Laboratory data

Task: give the experimental result for GdTaO4 (P2/c).
Answer: unit cell 12.6 Å³ per atom

Task: give the experimental result for GeP2H17C6Cl3O2 (P-1, 120 K).
Answer: unit cell 11.8 Å³ per atom

Task: give the experimental result for Na0.8632Fe0.9Mn0.1O2 (R-3m).
Answer: unit cell a = 3.02 Å, c = 16.15 Å

Task: give the experimental result for Cr (P63/mmc).
Answer: unit cell a = 2.71 Å, c = 4.41 Å, 14.1 Å³ per atom

Q: What unit cell has been measured for Ag2SeO3 (P21/c)?
A: a = 4.85 Å, b = 10.33 Å, c = 6.96 Å.

Task: give the experimental result for C7H5Br2NO2 (P-1, 293 K).
Answer: unit cell a = 4.26 Å, b = 8.67 Å, c = 12.08 Å

Q: What unit cell has been measured for C11H10F3IN2O3S (P-1, 123 K)?
A: a = 7.01 Å, b = 10.67 Å, c = 10.75 Å.

Task: give the experimental result for SrCo1.8Ni0.2As2 (I4/mmm).
Answer: unit cell a = 3.97 Å, c = 11.57 Å

Q: What unit cell has been measured for KC3O3N4H5S (P21/c, 294 K)?
A: 11.6 Å³ per atom.

Task: give the experimental result for H8C5N2O2 (P21/c).
Answer: unit cell 9.7 Å³ per atom

Task: give the experimental result for Cs2CuH12S2O14 (P21/c, 293 K).
Answer: unit cell 11.8 Å³ per atom

Q: What unit cell has been measured for C5H6O5N4 (P21/c, 296 K)?
A: 9.7 Å³ per atom.

Task: give the experimental result for ZrVAl (P63/mmc, 295 K).
Answer: unit cell a = 5.3 Å, c = 8.67 Å

Task: give the experimental result for K3ErS3O12 (Pc).
Answer: unit cell 15.0 Å³ per atom

Q: What unit cell has been measured for C8H7CuO2S (Pc, 293 K)?
A: 10.5 Å³ per atom.

Task: give the experimental result for NaO2 (Pa-3).
Answer: unit cell a = 5.46 Å

Task: give the experimental result for La2Ni5C3 (P4/mbm, powder, tetragonal P4/mbm).
Answer: unit cell a = 8.33 Å, c = 4.02 Å

Task: give the experimental result for TlI3 (Pnma).
Answer: unit cell a = 10.6 Å, b = 6.42 Å, c = 9.44 Å

Task: give the experimental result for SrPt4P6 (C2/c).
Answer: unit cell a = 8.25 Å

Q: What unit cell has been measured for BaLiSbSe3 (Pbam, 293 K)?
A: a = 12.12 Å, b = 12.64 Å, c = 9.1 Å, 29.1 Å³ per atom.

Task: give the experimental result for CaPH3O4 (P21/c).
Answer: unit cell 10.8 Å³ per atom

Q: What unit cell has been measured for RbZnVF6 (Pnma, 298 K)?
A: a = 7.09 Å.

Q: What unit cell has been measured for NaPt3O4 (Pm-3n)?
A: a = 5.69 Å, 11.5 Å³ per atom.

Q: What unit cell has been measured for Ti0.815Cr0.185C0.979 (Fm-3m)?
A: a = 4.28 Å.

Task: give the experimental result for In0.944Pd2.06Cu0.996 (I4/mmm).
Answer: unit cell a = 4.1 Å, c = 7.14 Å

Task: give the experimental result for Yb1.26Sc2.77Al11.97 (Pm-3m).
Answer: unit cell a = 4.12 Å

Task: give the experimental result for C6H16ON12Cl2 (C2/m, 293 K).
Answer: unit cell 9.6 Å³ per atom

Task: give the experimental result for Sc5Sn3 (P63/mcm).
Answer: unit cell a = 8.35 Å, c = 6.06 Å, 22.8 Å³ per atom

Task: give the experimental result for SrFe0.9Mo0.1O2.92 (Pm-3m, 295 K).
Answer: unit cell a = 3.88 Å

Task: give the experimental result for Ba2F2Fe2OSe2 (I4/mmm, 293 K).
Answer: unit cell a = 4.19 Å, c = 19.52 Å

Task: give the experimental result for BaCuN (C2/c).
Answer: unit cell 20.7 Å³ per atom

Task: give the experimental result for H6C3NClO (P21/c, 296 K).
Answer: unit cell 10.5 Å³ per atom